The conduction band of LiNb0.94Ta0.06O3 lies about 3.87 eV above its valence band. TaFeSb is a semiconductor whose band gap is 0.53 eV. The accepted value for the band gap of K₃Ta₃B₂O₁₂ is around 4.0 eV. TaPdTe₅ has a band gap of 0 eV. It is a metal. Ta₃Pd₃Te₁₄ is a metallic conductor, and has no band gap. Na₂Ta₄O₁₁ has a 4.3 eV band gap. LaTa₃O₉ is a wide-gap material. Its band gap is about 3.87 eV. Another example is CaTa₂O₆, with a band gap of approximately 4.0 eV. Ta₂Re₃ has a band gap of 0 eV. It is a metal. Another example is Ta0.5Hf0.5N0.5O1.5, with a band gap of approximately 2.27 eV.